{"formula": "Cs2MnP2Se6 (P21/c, powder)", "source": "experimental", "melting point [K]": 1104}
{"formula": "Li2CdGeS4 (Pmn21)", "source": "experimental", "melting point [K]": 1163}
{"formula": "KReO4 (I41, by differential scanning calorimetry)", "source": "experimental", "melting point [K]": 828}
{"formula": "GdS1.01O0.015 (Fm-3m, 96.2% dense)", "source": "experimental", "melting point [K]": 2633}
{"formula": "AgReO4 (I41/a)", "source": "experimental", "melting point [K]": 728}
{"formula": "C16H28N2O2Zn (C2)", "source": "experimental", "melting point [K]": 377}
{"formula": "CoBr2 (R-3m)", "source": "experimental", "melting point [K]": 949.7}
{"formula": "CsSnCl3 (Pm-3m)", "source": "experimental", "melting point [K]": 641}
{"formula": "BaClF (P4/nmm)", "source": "experimental", "melting point [K]": 1278}
{"formula": "C20H38N4O2Zn (P2/c)", "source": "experimental", "melting point [K]": 335}
{"formula": "In (I4/mmm)", "source": "experimental", "melting point [K]": 430}
{"formula": "BeI2 (Ibam)", "source": "experimental", "melting point [K]": 753}
{"formula": "RhGe (Pnma)", "source": "experimental", "melting point [K]": 1550}
{"formula": "Al2Ce (Fd-3m)", "source": "experimental", "melting point [K]": 1753}
{"formula": "Cs3MnBr5 (I4/mcm, powder)", "source": "experimental", "melting point [K]": 763}
{"formula": "Gd2O3 (Im-3m)", "source": "experimental", "melting point [K]": 2665}
{"formula": "PbBr2 (Pnma)", "source": "experimental", "melting point [K]": 644.1}
{"formula": "GaSe (R3m, 3-layer polytype, polycrystal)", "source": "experimental", "melting point [K]": 1217}
{"formula": "Li2S (Fm-3m)", "source": "experimental", "melting point [K]": 1645}
{"formula": "SnTe (Fm-3m)", "source": "experimental", "melting point [K]": 1079}
{"formula": "MnS (Fm-3m)", "source": "experimental", "melting point [K]": 1928}
{"formula": "TiNi (Pm-3m)", "source": "experimental", "melting point [K]": 1586}
{"formula": "Na2MoO4 (P63/mmc, powder)", "source": "experimental", "melting point [K]": 961}
{"formula": "BaWO4 (I41/a)", "source": "experimental", "melting point [K]": 1775}